It takes approximately 1.8 eV to lift an electron across the band gap of Cs2TiBr6. For Y4Ti(SeO)4, Eg = 0.32 eV. Ti is a metal (Eg = 0 eV). Sr3Ti2O5F4 is characterized by a band gap of 3.51 eV. Consider LiCu3TiSe4, which has a band gap of 1.86 eV. For Ti0.995V0.005O2, Eg = 3.21 eV. Take the band gap of Sr3Ti2O7 to be 3.2 eV. MgTiO3 has a wider band gap (3.7 eV) than Cs2Sn0.5Ti0.5Br6 (1.82 eV). The valence and conduction bands of PbHg3Ti4O12 are separated by about 2.12 eV.